| Material | Energy gap (eV) |
|---|---|
| Cs₂NaFeCl₆ | 2.07 |
| Cs₂LiYCl₆ | 7.5 |